Measured properties

- SrGa0.4Al0.6Ge (P6/mmm, McMillan): electron–phonon coupling constant (lab-measured) 0.59
- NbGe2 (P6422, McMillan): electron–phonon coupling constant (lab-measured) 0.51
- Th7Fe3 (P63mc, polycrystal, McMillan): electron–phonon coupling constant (lab-measured) 0.59
- ZrRuP (Pnma, McMillan): electron–phonon coupling constant (lab-measured) 0.48
- ZrN (Fm-3m, McMillan): electron–phonon coupling constant (lab-measured) 0.63
- LaPtSi (I41md, polycrystal, McMillan): electron–phonon coupling constant (lab-measured) 0.54
- La(GePd)2 (I4/mmm, polycrystal, McMillan): electron–phonon coupling constant (lab-measured) 0.45
- Nb6Zr (Im-3m, McMillan): electron–phonon coupling constant (lab-measured) 0.92